$E_g$(mercury gallium selenide (HgGa2Se4)) = 1.95 eV. Cd0.2595Hg0.7405Te is a narrow-gap material whose band gap is around 0.16 eV. MnHg is a metallic conductor, and has no band gap. Consider mercury dichloride (HgCl2), which has a band gap of 4.4 eV.